RbCu₂VS₄'s bandgap is 1.45 eV.

The bandgap in Rb₇Sb₃Cl₁₆ amounts to about 3.27 eV.

CaRbFe₄As₄ has a bandgap of 0 eV. It is a metal.

What is the bandgap of Rb₂Au₂Cd₂S₄? It is about 2.81 eV.

Rb₄GeP₄Se₁₂ has a bandgap of 2.0 eV.

It takes approximately 2.07 eV to lift an electron across the bandgap of RbSnAsS₅.

The bandgap in RbHfCuS₃ amounts to 1.7 eV.

For Rb₂Hg₆S₇, the bandgap is 1.55 eV.

The bandgap of Rb₇NbAs₄ (1.8 eV) is narrower than that of Rb₂HC₃N₃O₃ (4.96 eV).